ScV0.3P0.7O4 is characterized by a gap of 3.94 eV. HfV₂Ga₄ is a metallic conductor, and has no gap. Take the gap of Ti0.875V0.125O2 to be around 2.59 eV. For OV₃Zr₃, the gap is zero. The accepted value for the gap of Rb₂LiVO₄ is 3.8 eV. GaV₄Se₈ is a narrow-gap material with a gap of 0.17 eV.